CsLaGeS4
Band-gap energy: 3.6 eV

GeS0.79Se0.21
Band-gap energy: 1.49 eV